The band gap of Ba2Mg(BO2)6 is 6.97 eV.

Take the band gap of silicon triboride (SiB3) to be approximately 2.0 eV.

ErNi2B2C is a metal, with no band gap.

Take the band gap of KSr4B3O9 to be approximately 3.91 eV.

Consider ytterbium hexaboride, which has a band gap of about 0.3 eV.

The band gap of Ca3B6Rh8 is 0 eV, as it is metallic.

Strontium boride's band gap is about 1.0 eV.

Uranium tetraboride has no band gap: it is a metal.

YNi4B is a metal, with no band gap.

What is the band gap of boron subphosphide (B6P)? It is 3.3 eV.